CdCO3 (R-3c, powder): Linear compressibility of the a axis of CdCO3 under hydrostatic pressure (not biaxial strain), -(1/a) da/dP, between about 4 and 10 GPa at room temperature (positive means the axis shortens) | lab-measured | value 0.001 1/GPa
InSe (R3m, 3-layer polytype): Linear compressibility along the a axis (in the layer plane) of γ-InSe under hydrostatic pressure, -(1/a)da/dP in the low-pressure range; positive means that a shrinks | lab-measured | value 0.0063 1/GPa
MgB2 (P6/mmm, powder, 295 K): Fractional contraction of the c lattice constant per GPa of hydrostatic pressure, -(1/c0) dc/dP (positive means c shrinks), at room temperature up to about 0.6 GPa | lab-measured | value 0.00307 1/GPa
FeSb2 (Pnnm, powder, along c): Linear compressibility of the c axis (Pnnm, c about 3.2 A) under quasi-hydrostatic pressure (not biaxial strain), -(1/c)(dc/dP) from a linear fit over 0.7 to 8.1 GPa; positive means the axis shortens on compression | lab-measured | value 0.00479 1/GPa
FeSb2 (Pnnm, powder, along a): Linear compressibility of the a axis (Pnnm, a = 5.83 A) under hydrostatic pressure (not biaxial strain), -(1/a)(da/dP) at zero pressure from data up to 7.14 GPa; positive means the axis shortens on compression | lab-measured | value 0.00223 1/GPa
NbS2 (R3m, 3-layer polytype, powder, along c): Linear compressibility along c (across the layers), -(1/c0) dc/dP, from a linear fit up to 1.5 GPa of hydrostatic pressure; positive means c shrinks; uncertainty 0.004 per GPa | lab-measured | value 0.01 1/GPa